The conduction band of GeV4S8 (F-43m) lies 0.3 eV above its valence band. What is the band gap of SrGeO3 (Pm-3m)? It is 2.7 eV. What is the band gap of Y3Os4Ge13? It has none, as it is a metal. Another example is Pb2Ge(SeO3)4, with a band gap of about 4.1 eV. What is the band gap of titanium digermanide (TiGe2)? It has none, as it is a metal. The band gap of CsLaGeS4 is around 3.6 eV. Lithium magnesium germanate is characterized by a band gap of 5.47 eV. Cu6Ge6O24H12 is a wide-gap material with a band gap of 3.76 eV. Another example is Ge(BiTe2)2, with a band gap of 0.2 eV. For Li2PbGeS4, $E_g$ = 2.41 eV.